| compound | value [% Ti], measured |
|---|---|
| Al2O3 (R-3c, 1673 K): Solid solubility limit of Ti in corundum Al2O3 at 1673 K in a reducing atmosphere, where Ti dissolves as Ti3+; above this amount a second phase forms. The source does not say whether the percentage is by mole or by mass | 1 |